The valence and conduction bands of RuS1.90 are separated by around 1.25 eV.

TlNi2S2 is metallic, so its band gap is 0 eV.